Mg2SiO4 (Imma): Energy of the higher of two crystal-field (d-d, 5T2g to 5Eg) absorption bands of octahedral Fe2+ in wadsleyite with 20% of Mg replaced by Fe; a transition within the Fe ion, not the band gap | measured | value 11136 cm-1
MgO (Fm-3m): Photon energy of the upper component of the weak near-infrared absorption doublet ascribed to trace Fe2+ in MgO (a transition within the Fe ion, far below the host's absorption edge) | measured | value 11700 cm-1
RuO2 (P42/mnm, nanostructure): Position of the new Raman peak, assigned to W-O-Ru bridges, that appears when W replaces one Ru in six in rutile RuO2 nanoparticles, while the rutile B2g mode at 706 cm-1 weakens | measured | value 771 cm-1
Bi (R-3m, 295 K): Raman frequency of the lower of two Sb-induced modes (assigned by the authors to Sb-Sb Eg) with 10% of the Bi replaced by Sb, at room temperature | measured | value 120.14 cm-1